ThSO
Band gap: 2.22 eV

dibismuth trimolybdenum dodecaoxide (Bi2Mo3O12)
Band gap: 2.88 eV

zinc rhodate
Band gap: 2.2 eV

bismuth oxide iodide (BiOI)
Band gap: 1.79 eV